For ZrIrSb, E_g = 1.9 eV.

IrV2 is a metal (E_g = 0 eV).

Take the band gap of Ir6In32S21 to be around 1.48 eV.

What is the band gap of B4Ir4Tm? It has none, as it is a metal.